Take the band gap of Sc₂S₃ to be about 2.8 eV. ZnSc₂Se₄ (E_g = 1.35 eV) is a semiconductor. What is the band gap of Sc? It has none, as it is a metal. For PdSc, the band gap is zero.